Another example is Tl2TeBr6, with a bandgap of approximately 2.06 eV.

The conduction band of Cs2SnI5.28Br0.72 lies around 1.29 eV above its valence band.

Another example is PbSbO2Br, with a bandgap of 2.67 eV.

For Cs2Sn2Br3I3, $E_g$ = 1.56 eV.

Bi2Sn2O7 exhibits a bandgap of 2.75 eV.

Another example is BiOCl, with a bandgap of around 3.22 eV.